- Mo (Im-3m, film, 293 K): In-plane room-temperature resistivity of a 50 nm thick epitaxial W(001)/Mo(001) stack with bilayer period 50 nm (2 layers, the longest period of a series in which resistivity rises as the period shrinks): value (measured) 7.1 uOhm cm
- Mo (Im-3m, film, 293 K): In-plane room-temperature resistivity of a 50 nm thick epitaxial W(001)/Mo(001) superlattice with bilayer period 1.7 nm (60 layers), up from 7.10 uOhm cm at period 50 nm: value (measured) 8.62 uOhm cm